composition, source, value [Ti atoms per metal site]
"NbSe2 (P63/mmc): Ti fraction x on the Nb sites at the lower end of the narrow range (x = 0.05 to 0.09) in which Nb(1-x)Ti(x)Se2 forms the 4Hb polytype, with alternating octahedral and trigonal-prismatic layers, instead of the 2H structure of pure NbSe2", experimental, 0.05